Cd(InTe₂)₂ exhibits a gap of 1.15 eV.

With a gap of 2.21 eV, Ba₂Cd₂Cu₂S₅ is a semiconductor.

Take the gap of CsCdCl₃ to be 4.75 eV.

Take the gap of CdBr₂ to be 4.5 eV.

With a gap of 2.5 eV, CdDy₂S₄ is a semiconductor.

Eu(CdP)₂ ($E_g$ = 1.23 eV) is a semiconductor.